Gap
- CuPS₃: 2.2 eV
- lithium iron(III) pyrophosphate: 2.58 eV
- RbTiPO₅: 3.35 eV
- As0.41P0.59: 0.19 eV
- Li₃GaP₂: 2.18 eV
- copper selenophosphate (Cu₃PSe₄): 1.35 eV
- protactinium metal (Pa): 0 eV
- CsPbBr1.2Cl1.8: 2.65 eV
- Pb₃Na: 0 eV
- K₂Pb₃C₃O₉F₂: 4.32 eV